UIr2Zn20 is metallic, so its gap is 0 eV.

E_g(TaIrGe) = 1.64 eV.

IrW3 has no gap: it is a metal.

The gap of Sn4Ir is 0 eV, as it is metallic.